Laboratory data

Task: give the experimental result for FeBW (Pnma, at 293 K, by Mössbauer spectroscopy, on a powder, for Fe).
Answer: quadrupole splitting 0.27 mm/s

Task: give the experimental result for RbFeS2 (C2/c, at room temperature, by Mössbauer spectroscopy, on a polycrystal, for Fe).
Answer: quadrupole splitting 0.45 mm/s